Ag (Fm-3m, 273 K): Fractional decrease of silver's resistivity per atmosphere of hydrostatic pressure, -(1/rho)(d rho/dp), at 0 degC, corrected for the wire's change of size; positive means the resistivity falls under pressure by measurement -> value 3.9 1e-6 per atm